CsLa2Ti2NbO10 possesses a forbidden gap of around 3.85 eV. The forbidden gap of GeIrLa is 0 eV, as it is metallic. It takes around 1.6 eV to lift an electron across the forbidden gap of LaErS3. What is the forbidden gap of LaO? It has none, as it is a metal. La4Ge3S6O6 is a wide-gap material whose forbidden gap is around 3.67 eV. BaLa2Ti3O10 is known to have a forbidden gap of approximately 3.33 eV. With a forbidden gap of 0.05 eV, LaPdBi is a narrow-gap material. LaBiSSeO is a semiconductor with a forbidden gap of about 0.5 eV. Going from La2CrO6 to Ba3LaNb3O12, the forbidden gap rises from 2.39 eV to 4.07 eV.